ZnGaTe2 ($E_g$ = 1.2 eV) is a semiconductor. Consider Cs2ZnGe3S8, which has a band gap of around 3.32 eV. How wide is the band gap in AgZnPS4? It's about 2.76 eV. Zn4B6O13 has a 5.8 eV band gap. ZnGa2Se4 possesses a band gap of about 2.2 eV. The conduction band of Sr2ZnCu2(SO)2 lies around 2.7 eV above its valence band.